Band gap
- indium germanate: 4.43 eV
- RbNdTa2O7: 4.54 eV
- Ba3SiO: 0.62 eV
- Ge(SeO3)2: 5.27 eV
- ytterbium niobate (YbNbO4): 4.9 eV
- gadolinium titanate: 3.5 eV